Li3CaMnN3 has a forbidden gap of about 1.19 eV. The accepted value for the forbidden gap of dilithium tungstate is around 4.1 eV.